Cs2PbI2Cl2
Band-gap energy: 3.04 eV

NiCl2
Band-gap energy: 4.7 eV

Cs2SnCl2.35Br3.65
Band-gap energy: 3.4 eV

Zn2NCl
Band-gap energy: 3.21 eV

CrOCl
Band-gap energy: 2.8 eV

RbPb2Cl5
Band-gap energy: 4.83 eV